Tl₂Sn₂S₅
Band gap: 1.17 eV

Cs₂HgSn₃S₈
Band gap: 2.72 eV

Sn(IO₃)₄
Band gap: 3.96 eV

Rb₂SnBr₃Cl₃
Band gap: 3.14 eV

Cu2ZnSn0.5Si0.5S4
Band gap: 1.7 eV

Ca₂Sn
Band gap: 0.9 eV